TaS3 is a narrow-gap material whose bandgap is approximately 0.14 eV.

Rb6Ta4S25 is a semiconductor whose bandgap is about 2.35 eV.

TaSe3 has no bandgap: it is a metal.

What is the bandgap of Ta2O5? It is 4.0 eV.

RuSiTa is a metallic conductor, and has no bandgap.

Hg2Ta2O7 has a bandgap of 1.8 eV.